| Compound | E_g (eV) |
|---|---|
| Eu₂Ga₃Ir | 0 |
| KGd(WO₄)₂ | 4.3 |
| Gd₂CCl₂ | 0.39 |
| BiGdO₃ | 2.25 |